compound, source, Poisson's ratio
"CrB2 (P6/mmm, 300 K)", experimental, 0.207
ZnTe (F-43m), experimental, 0.3